| Material | Eg (eV) |
|---|---|
| CuAl0.75Ga0.25O2 | 3.17 |
| Ga2Se0.6Te2.4 | 1.2 |
| La3GaS5O | 2.3 |
| UCoGa5 | 0 |
| Lu3Ga5O12 | 5.53 |
| CdGa2O4 | 3.5 |
| Cd2GaAgS4 | 2.28 |
| Ga4Fe3 | 0 |
| GaF3 | 9.8 |
| Zn0.9Ge0.9Ga0.2N2 | 3.05 |